Some typical values of the band gap are 0.99 eV for Bi2OS2 and 1.7 eV for KHfCuS3.